Benzene is known to have a forbidden gap of 8.0 eV. E_g(NiC₂(SN)₂) = 2.5 eV. What is the forbidden gap of UB₂C? It has none, as it is a metal. With a forbidden gap of about 2.2 eV, CF0.5 is a semiconductor. K₂Pb₃C₃O₉F₂ is known to have a forbidden gap of 4.32 eV. CeB₂Rh₂C has no forbidden gap: it is a metal.